Ag3AuSe2 is a semiconductor whose bandgap is approximately 0.9 eV.

The conduction band of Ag2SO3 lies 3.31 eV above its valence band.

How wide is the bandgap in RbZnAgS2? It's 2.05 eV.

Ag8SnSe6 exhibits a bandgap of approximately 0.82 eV.

What is the bandgap of AgMo6Se8? It has none, as it is a metal.

What is the bandgap of AgSb0.3Bi2.7S5? It is around 0.6 eV.